The gap in GaSe0.32Te0.68 amounts to 1.77 eV.

The gap of silver indium ditelluride (AgInTe₂) (0.96 eV) is narrower than that of K₂ZnTe₂ (3.0 eV).

Cu₂Ga₄Te₇ is characterized by a gap of around 1.04 eV.

What is the gap of CsZnErTe₃? It is approximately 2.12 eV.

The gap is 0.5 eV in RuSbTe, against 0.3 eV in thulium monotelluride.

The valence and conduction bands of Li₂TiTeO₆ are separated by 3.67 eV.

The gap in Pb0.94Sn0.06Se0.94Te0.06 amounts to 0.16 eV.

The gap of MnCdTe₂ is around 2.1 eV.